Band-gap energy
- LiGaSiS4: 4.11 eV
- trilithium phosphate (Li3PO4): 8.0 eV
- Li2Nd2Ti3O10: 3.65 eV
- CLYC: 7.5 eV